{"formula": "CrSBr (Pmmn, roughly, by inelastic neutron scattering, on single crystals)", "source": "measured", "highest magnon energy [meV]": 45}
{"formula": "FeF2 (P42/mnm, by inelastic neutron scattering)", "source": "measured", "highest magnon energy [meV]": 9.79}
{"formula": "BaFe2S3 (Cmcm, at 5 K, by inelastic neutron scattering, on a powder)", "source": "measured", "highest magnon energy [meV]": 210.7}
{"formula": "Li3RuO4 (P2/c, at 5 K, by inelastic neutron scattering, on a powder)", "source": "measured", "highest magnon energy [meV]": 8.5}